Another example is CsAgCdS₂, with a forbidden gap of around 2.42 eV. AgTlTe₂ is a semiconductor with a forbidden gap of 0.6 eV.